Band gap
- EuTe: 2.0 eV
- Te₂P₂O₉: 4.3 eV
- CuTe₂Br: 1.2 eV
- CaTe: 4.1 eV
- Bi2Te1.584S1.416: 0.2 eV
- ZrTe₅: 0.07 eV